Tl2GeS3 (Eg = 2.3 eV) is a semiconductor.

Tl4PbSe3 is known to have a band gap of 0.34 eV.

La3Tl is a metal (Eg = 0 eV).

Tl3AsS4 (Eg = 1.8 eV) is a semiconductor.

With a band gap of 0.9 eV, thallium monosulfide is a semiconductor.

Tl3TaS4 possesses a band gap of about 2.6 eV.